The band gap is 0 eV for Pd3Bi2Se2 and 2.85 eV for Bi2O3 (α).